Laboratory data

[experimental] Y2Si3N4O3 (P-421m, powder): Solubility limit of Al on the Si sites, with O replacing N alongside: near x = 0.6 (weighed-out) in Y1.98Ce0.02Si3-xAlxO3+xN4-x. The lattice parameters increase nearly linearly with x up to this limit and stay constant beyond it: value = 0.6 Al atoms per formula unit